According to lab measurements, TiB2 (P6/mmm, in the basal plane, 300 to 1073 K) has a linear thermal expansion coefficient of 6.35 10⁻⁶/K.
According to lab measurements, Na (Im-3m, 293 K) has a linear thermal expansion coefficient of 68.8 10⁻⁶/K.
According to lab measurements, LuPO4 (I41/amd, powder, in the basal plane, 298 to 1273 K) has a linear thermal expansion coefficient of 6 10⁻⁶/K.
According to lab measurements, CaCr2O4 (Pnma, 301 to 973 K) has a linear thermal expansion coefficient of 9.47 10⁻⁶/K.
In the laboratory, Si (Fd-3m, at 300 K) shows a linear thermal expansion coefficient of 2.62 10⁻⁶/K.
According to lab measurements, HgTe (F-43m, 300 K) has a linear thermal expansion coefficient of 4.7 10⁻⁶/K.
In the laboratory, Al2SiO5 (P-1, powder, along a, 295 to 1473 K) shows a linear thermal expansion coefficient of 7.5 10⁻⁶/K.
According to lab measurements, Cd(CN)2 (Pn-3m, powder, cubic phase I, cyanide orientationally disordered, 275 K) has a linear thermal expansion coefficient of -20 10⁻⁶/K.
According to lab measurements, KBr (Fm-3m, 295 K) has a linear thermal expansion coefficient of 39.2 10⁻⁶/K.
In the laboratory, CuS (P63/mmc, powder, hexagonal covellite, along c, 300 to 700 K) shows a linear thermal expansion coefficient of 15 10⁻⁶/K.
In the laboratory, Tl (P63/mmc, polycrystal, 298 K) shows a linear thermal expansion coefficient of 29.9 10⁻⁶/K.
In the laboratory, Cu3Sn (Cmcm, polycrystal, 293 K) shows a linear thermal expansion coefficient of 19 10⁻⁶/K.